What is the band gap of NbAs₂? It has none, as it is a metal. K₄Nb₆O₁₇ is a wide-gap material. Its band gap is about 3.3 eV. The valence and conduction bands of FeNb₂O₆ are separated by approximately 2.08 eV. Pb₃Nb₄O₁₃ possesses a band gap of approximately 2.95 eV. Nb₂₁S₈ is metallic, so its band gap is 0 eV. Zr0.25Nb0.75 is metallic, so its band gap is 0 eV.